Values from experiment

- Fe(PdSe)2 (Ibam, 295 K): unit cell (lab-measured) a = 5.96 Å, b = 10.576 Å, c = 5.078 Å
- BaAg5 (P6/mmm): unit cell (lab-measured) a = 5.803 Å, c = 4.612 Å, 22.42 Å³ per atom
- H5C2N4Cl (P21/c, 293 K): unit cell (lab-measured) 11.15 Å³ per atom
- FeS2 (Pa-3): unit cell (lab-measured) a = 5.418 Å, 13.25 Å³ per atom
- K2SiAs2 (Ibam): unit cell (lab-measured) b = 13.132 Å
- C6H5ClN2O2 (Pc, 293 K): unit cell (lab-measured) a = 11.272 Å, b = 3.802 Å, c = 17.016 Å
- AlPO4 (Iba2, 290 K): unit cell (lab-measured) a = 14.77 Å, b = 27.637 Å, c = 8.358 Å, 17.77 Å³ per atom
- Fe2Mo3O8 (P63mc, 300 K): unit cell (lab-measured) a = 5.782 Å, c = 10.07 Å
- InCuSnS4 (Fd-3m): unit cell (lab-measured) a = 10.495 Å
- Ti5Si3 (P63/mcm): unit cell (lab-measured) a = 7.46 Å, c = 5.152 Å
- N2SeS2Cl2 (P21/c): unit cell (lab-measured) 22.47 Å³ per atom
- Y3Fe62B14 (Im-3m): unit cell (lab-measured) a = 12.36 Å, 11.95 Å³ per atom
- MoIr3 (P63/mmc): unit cell (lab-measured) a = 5.487 Å, c = 4.385 Å, 14.29 Å³ per atom
- RbB6H6 (Fm-3): unit cell (lab-measured) a = 10.85 Å, 12.28 Å³ per atom
- SnH10Cl4O5 (C2/c): unit cell (lab-measured) 12.80 Å³ per atom
- CrFeAs2 (Pnma): unit cell (lab-measured) a = 5.529 Å, b = 3.39 Å, c = 6.132 Å